Forbidden gap
- SrZnSnSe4: 2.14 eV
- FeZnMo3O8: 1.2 eV
- CsZnErSe3: 2.63 eV
- ZnBi2O6: 1.8 eV